Reported measurements

When PdTe (P63/mmc, roughly, by specific heat, on a single crystal) is measured, the superconducting temperature is 4.2 K. Researchers measured Mo3Ir (Pm-3n) and found that its superconducting temperature is 9.1 K. When Nb2Se3 (P21/m, from the heat capacity, on a flux-grown single crystal) is measured, the superconducting temperature is 2 K. Researchers measured LaPb3 (Pm-3m) and found that its superconducting temperature is 4.2 K.